With a band gap of 3.21 eV, BaSr2Sc2Cu2S2O5 is a wide-gap material. The valence and conduction bands of Sr2TaInO6 are separated by around 3.84 eV. Sr has no band gap: it is a metal. The band gap of SrZn2P2 (1.7 eV) is narrower than that of Sr2ScO3F (5.38 eV). The band gap of SrIBr is about 5.7 eV.